Ba0.42Sr0.58Si2 is a semiconductor with a forbidden gap of about 1.17 eV.

With a forbidden gap of 2.88 eV, SrTb2S4 is a semiconductor.

The valence and conduction bands of Sr2Sb2S3O2 are separated by 2.44 eV.

What is the forbidden gap of Sr2CaTeO6? It is around 3.75 eV.